The energy gap in RbZnAgS₂ amounts to around 2.05 eV.

Sodium tetrathiovanadate (Na₃VS₄) has a 2.1 eV energy gap.

MgDy₂S₄ is a semiconductor. Its energy gap is 2.38 eV.

ZnSc₂S₄ is a semiconductor with an energy gap of 2.1 eV.

Another example is CuBiSCl₂, with an energy gap of around 1.44 eV.

The energy gap of CuV₂S₄ is 0 eV, as it is metallic.

Nb₃S₄ is metallic, so its energy gap is 0 eV.

Cd₄SiS₆ (Eg = 2.75 eV) is a semiconductor.

GeSnS₃ is known to have an energy gap of 2.23 eV.

The valence and conduction bands of BaPS₃ are separated by around 4.3 eV.